Band gap
- NaZrCuS3: 1.4 eV
- zirconium oxide: 5.8 eV
- zirconium silicon sulfide: 0 eV
- BaHf0.45Zr0.55S3: 1.88 eV
- BaHf0.176Zr0.824S3: 1.88 eV
- barium zirconium sulfide: 1.81 eV